compound, source, magnetic order
"NdTe3 (Cmcm, from the magnetic susceptibility, on a single crystal)", lab-measured, antiferromagnetic
"DyAl3(BO3)4 (R32, with an antiferromagnetic component in the basal plane, at 0.09 K, from magnetisation curves, on a single crystal)", lab-measured, ferromagnetic
"NiCr2O4 (I41/amd, noncollinear, at 2 K, by magnetometry, on a powder)", lab-measured, ferrimagnetic
"CsFeO8S2 (P-3, in a 120° helical pattern, at 1.3 K, by neutron diffraction, on a powder)", lab-measured, antiferromagnetic
"YbAgCu4 (F-43m, down to 0.45 K, from the heat capacity, on a polycrystal)", lab-measured, none
"Tb2Ir3Ga9 (Cmcm, orthorhombic Y2Co3Ga9 type, 7 K)", lab-measured, antiferromagnetic
"CeZn11 (I41/amd, tetragonal)", lab-measured, antiferromagnetic
Fe7S8 (C2/c), lab-measured, ferrimagnetic
"CeGeAu (P63mc, at low temperature)", lab-measured, ferromagnetic
"BaMnO3 (P63cm, antiparallel along each chain and turned by 120° between chains, at 1.7 K, by neutron diffraction, on a powder)", lab-measured, antiferromagnetic
"GePdYb (Imm2, non-collinear, with weak antiferromagnetic components, by neutron diffraction, on a powder, at low temperature)", lab-measured, ferromagnetic
"YbRh2Si2 (I4/mmm, at low temperature)", lab-measured, antiferromagnetic
"NdFe3(BO3)4 (R32, trigonal huntite-type, 20 K)", lab-measured, antiferromagnetic
"EuNiGe3 (I4mm, of the Eu moments, helical, with k about (0.25, 0.05, 0), at 1.9 K, by small-angle neutron scattering, on a single crystal, for Eu)", lab-measured, antiferromagnetic
"NdFe2Ge2 (I4/mmm, of the Nd moments, with k = (0, 0, 1/2), by neutron diffraction, at low temperature, for Nd)", lab-measured, antiferromagnetic
"Ce0.87La0.13Ru2Si2 (I4/mmm, body-centred tetragonal ThCr2Si2 type)", lab-measured, antiferromagnetic
"CeC2 (I4/mmm, in a body-centred pattern of the first kind, by neutron diffraction, at low temperature)", lab-measured, antiferromagnetic
"GdAuSn (P63mc, with k = (1/2, 0, 0), at 1.6 K, by neutron diffraction and magnetometry)", lab-measured, antiferromagnetic
"NbFe2 (P63/mmc, a spin-density wave, at low temperature)", lab-measured, antiferromagnetic
"RbFe(MoO4)2 (P-3, in a chiral 120° pattern, at low temperature)", lab-measured, antiferromagnetic
"Yb2MgS4 (Fd-3m, in an incommensurate pattern, by muon spin rotation, on a polycrystal)", lab-measured, antiferromagnetic
"Ca2RuO4 (Pbca, orthorhombic layered perovskite (Pbca))", lab-measured, antiferromagnetic
"Ba2CuGe2O7 (P-421m, in an incommensurate cycloid, at 1.55 K, by neutron diffraction, on a single crystal)", lab-measured, antiferromagnetic
"SmPdSn (Pnma, down to 4.2 K, by magnetic susceptibility)", lab-measured, antiferromagnetic
"EuPd3S4 (Pm-3n, powder, cubic NaPt3O4 type)", lab-measured, antiferromagnetic
"NaOsO3 (Pnma, orthorhombic perovskite)", lab-measured, antiferromagnetic
"Bi4Fe5O13F (P42/mbc, powder, tetragonal Cairo pentagonal, 1.5 K)", lab-measured, antiferromagnetic
"LaFe2Si2 (I4/mmm, down to 5 K, by magnetometry, on a polycrystal)", lab-measured, none
"AlPtYb (Pnma, with a modulated magnetic structure, at low temperature)", lab-measured, antiferromagnetic
"Y2C (R-3m, down to 0.024 K, by muon spin rotation, on a polycrystal and a single crystal)", lab-measured, none
"HoCoSi (Pnma, of the Ho moments, in a conical spiral, at 1.7 K, by neutron diffraction, for Ho)", lab-measured, ferromagnetic
"Mn1.5Cd1.5TeO6 (R-3, corundum-related trigonal, Mn/Cd disordered, 2 K)", lab-measured, antiferromagnetic